The bandgap is 4.3 eV in Te2P2O9, against 0.73 eV in LaCd3P3.